Experimental results

- Co3(SnS)2 (R-3m, 2 K): Saturation moment per Co atom in the ferromagnetic state (Co spins parallel, easy axis c) at 2 K: value (experimental) 0.29 muB per Co atom
- Pd (Fm-3m): Total ferromagnetic saturation moment per Co atom, including the moment induced on Pd, in Pd with 8 at.% Co: value (experimental) 5.3 muB per Co atom